| Compound | Forbidden gap (eV) |
|---|---|
| FeNi₂Se₄ | 0 |
| Zn₄B₆O₁₂Se | 4.42 |
| SnS1.6Se0.4 | 1.9 |
| Tl₂Sn(AsSe₃)₂ | 1.08 |
| copper cadmium tin selenide (Cu₂CdSnSe₄) | 0.94 |
| CsSmGeSe₄ | 2.2 |